| Compound | E_g (eV) |
|---|---|
| tungsten(IV) selenide (WSe₂) | 1.2 |
| Al0.28In1.72Se3 | 2.0 |
| Tl0.9In0.9Sn0.1Se2 | 1.66 |
| KZrCuSe₃ | 0.9 |
| Mg₂GeSe₄ | 2.02 |
| CuRh₂Se₄ | 0 |